Table 9. Band-gap energy of some solids
Material	E_g (eV)
Bi2O2(OH)(NO3)	3.24
Cu6Si6O24H12	3.8
rubidium hydride (RbH)	4.91
Ca5Bi2(NH)2	0.94
Mn2As4H32S16N8	2.31
C10H4N4S4	2.61